| compound | value [meV], measured |
|---|---|
| ZnTe (F-43m): Hole binding energy of the dilute Li acceptor in ZnTe (level above the valence-band maximum) | 58.3 |
| AlGaAs2 (F-43m, film): Activation energy (approximate) of the dominant Ge acceptor level, measured up from the valence band edge, in random Al0.40Ga0.60As, which is poorer in Al than AlGaAs2 (x = 0.5). The level deepens steadily with Al fraction over x = 0.22 to 0.40 | 160 |
| SrTiO3 (Pm-3m, film, 40 nm, 20 K): Approximate depth below the Fermi level of the top edge of the occupied V 3d states in insulating SrTiO3 with 40% of Ti replaced by V (positive means below the Fermi level) | 100 |
| GaAs (F-43m, 4.2 K): Size of the splitting between the light- and heavy-hole valence bands of GaAs at 4.2 K under biaxial tension in the (111) plane (zero when unstrained); the tensile stress, 3.9 kbar, was inferred from this splitting with a literature deformation potential, not measured independently | 19 |
| Bi2Se3 (R-3m, 20 K): Gap opened at the Dirac point of the (0001) topological surface state (not the bulk band gap) by carbon doping to nominal C0.06Bi2Se3, by ARPES at 20 K; undoped Bi2Se3 shows no gap there. The authors take the carbon to lie mainly in the van der Waals gap | 43 |
| InP (F-43m): Depth below the conduction-band edge of the acceptor-like (electron-trapping) level that dilute Er creates in n-type InP, as a thermal activation energy; positive means below the band edge | 60 |
| SiC (P63mc, 4-layer polytype): ionisation energy (depth below the conduction band edge) of the P donor on the cubic site of 4H-SiC, where P replaces Si rather than C | 120 |
| InAs (P63mc, nanostructure): Band gap of wurtzite InAs (0.477 eV) minus that of zinc blende InAs at low temperature; positive means the gap narrows on going from wurtzite to zinc blende | 59 |